For indium monoselenide, $E_g$ = 1.25 eV. The valence and conduction bands of Cd4GeSe6 are separated by 1.77 eV. K2Ag2GeSe4 possesses an energy gap of 2.0 eV. The accepted value for the energy gap of copper zinc silicon selenide is 2.2 eV. Al0.66In1.34Se3's energy gap is approximately 2.2 eV. The conduction band of Cu2.95SbSe4 lies about 0.29 eV above its valence band.